The band gap of UGe3 is 0 eV, as it is metallic. UAu2Al is metallic, so its band gap is 0 eV. UNi2Ge2 is a metal (E_g = 0 eV). UPtGa5 has no band gap: it is a metal.